MgO has a band gap of 7.8 eV.

With a band gap of around 2.29 eV, Ni3V2O8 is a semiconductor.